Experimental results

By experiment, one obtains for BP (F-43m, polycrystal, load 10 N) a Vickers hardness of 28 GPa. Measurements on CrB4 (Pnnm, polycrystal, load 1.96 N) yield a Vickers hardness of 25 GPa.